Take the bandgap of Na3C3N3O3 to be 5.06 eV.

Neodymium orthoferrite (NdFeO3) and Gd3Ga3Al2O12 have bandgaps of 2.06 and 5.96 eV, respectively.

With a bandgap of 4.3 eV, lead selenate is a wide-gap material.

How wide is the bandgap in MnO2 (β)? It's around 0.26 eV.

Cesium molybdenyl iodate (CsMoO3(IO3)) is known to have a bandgap of 3.1 eV.

How wide is the bandgap in Nb8Cu2O21? It's about 1.65 eV.

UTeO has no bandgap: it is a metal.

The bandgap in Rb2HC3N3O3 amounts to around 4.96 eV.

Vanadium dioxide (Eg = 0.65 eV) is a semiconductor.